Some typical values of the band gap are 4.43 eV for BaGeOS2, 3.84 eV for Li0.031Ni0.969O, 5.0 eV for YbAlO3, 6.69 eV for Y2SiO5, 3.7 eV for Cs2Nb4O11 and 10.1 eV for Li2B4O7.